InCuSnS₄
Band gap: 1.52 eV

Cu₂O
Band gap: 2.1 eV

Hf₃Co(CuS₄)₂
Band gap: 0.22 eV

TaCuS₃
Band gap: 1.24 eV